Table 2. Bandgap of some solids
Material	E_g (eV)
Sr2NiTeO6	3.71
chromium silicon tritelluride	0.4